Cs1.96K0.04AgBiBr6 exhibits a band gap of 1.75 eV.

BaBi4Ti4O15 exhibits a band gap of 3.3 eV.

CuBi2O4 is a semiconductor with a band gap of 1.75 eV.

BaFMgBi is characterized by a band gap of 0.9 eV.